Laboratory data

[measured] ZnSe (F-43m): Zn fraction x in zinc-blende Hg1-xZnxSe at which the band gap passes through zero (about 94% of ZnSe's Zn replaced by Hg); with more Zn it is a semiconductor, with less an inverted-band semimetal: value = 0.06 Zn mole fraction x